Q: What electron–phonon coupling constant has been measured for La3Ru8B6 (Fmmm, polycrystal, McMillan)?
A: 0.56.